| Material | Band gap (eV) |
|---|---|
| TiSnO3 | 1.82 |
| C18H10Cl2O2S2 | 2.08 |
| LuAG | 7.0 |
| lithium metatantalate (LiTaO3) | 4.7 |
| Zn0.95Mg0.05O | 3.26 |
| Sr2CdGe2OS6 | 3.13 |
| silver(I) selenite | 3.72 |
| LiNb0.3Ta0.7O3 | 4.09 |
| barium stannate | 3.1 |
| CsTe2O6 | 1.36 |